| Material | Eg (eV) |
|---|---|
| GaAs0.5Sb0.5 | 0.81 |
| Cu3AsS4 | 1.24 |
| CeRu4As12 | 0.1 |
| GaAs0.4P0.6 | 2.1 |